SrZn₂P₂ is known to have a band gap of 1.7 eV. For SrNi₂Ge₂, the band gap is zero.